Laboratory data

Q: What transition pressure has been measured for CrVO4 (Cmcm, roughly, to a monoclinic wolframite structure, at room temperature, by x-ray diffraction and Raman spectroscopy, on a powder)?
A: 4 GPa.

Task: give the experimental result for GaSe (P-6m2, roughly, to the rock-salt structure, at room temperature, by synchrotron x-ray diffraction, on a bulk sample grown by the Bridgman method).
Answer: transition pressure 22 GPa

Task: give the experimental result for SrCrO4 (P21/c, to the scheelite type, by optical absorption, on a single crystal).
Answer: transition pressure 8.3 GPa

Task: give the experimental result for CaMn2Bi2 (P-3m1, to a monoclinic P2₁/m structure, at room temperature, from the drop in resistivity, on a single crystal).
Answer: transition pressure 2.4 GPa

Task: give the experimental result for Ca3Mn2O7 (Cmc21, roughly, to an Acaa structure that coexists with it below that, by synchrotron x-ray diffraction, on a powder).
Answer: transition pressure 1 GPa

Q: What transition pressure has been measured for HfS2 (P-3m1, roughly, by Raman scattering)?
A: 11 GPa.

Q: What transition pressure has been measured for NaCl (Fm-3m, to the CsCl type)?
A: 30 GPa.